Cu3Cd2In3S8
Bandgap: 1.43 eV

AgIn5Se8
Bandgap: 1.1 eV

EuPdIn
Bandgap: 0 eV

Mg2In
Bandgap: 0 eV

In2Te3
Bandgap: 1.0 eV

LuIn3
Bandgap: 0 eV

Ba2YInTe5
Bandgap: 1.36 eV

ZnIn2Se4
Bandgap: 1.82 eV

InTl
Bandgap: 0 eV

Nd4InSbS9
Bandgap: 2.12 eV